| Crystal | E_g (eV) |
|---|---|
| ZrIrSb | 1.9 |
| V3Ir | 0 |
| iridium diphosphide (IrP2) | 1.1 |
| IrSn2 | 0 |